BaHfN2's band gap is around 2.17 eV. The valence and conduction bands of BaPS3 are separated by about 4.3 eV. The valence and conduction bands of BaCu3GaS4 are separated by approximately 2.2 eV. BaFe2Se3's band gap is around 0.25 eV.